For K₂Hg₃Sn₂S₈, the forbidden gap is around 2.4 eV. Going from CdTl₂SnSe₄ to ZnSnP₁₄, the forbidden gap rises from 1.39 eV to 1.6 eV. Eg(Cs2SnI0.43Cl5.57) = 3.32 eV. Sn₄Se₃S (Eg = 0.94 eV) is a semiconductor. Sm₂CuO₄ is characterized by a forbidden gap of around 1.2 eV. (K₃I)SmB₁₂(GaS₄)₃ is a semiconductor. Its forbidden gap is approximately 2.35 eV. SmOCl is characterized by a forbidden gap of about 4.74 eV. The accepted value for the forbidden gap of CuSm₃GeS₇ is approximately 2.29 eV. SmPt₂Si₂ is a metallic conductor, and has no forbidden gap.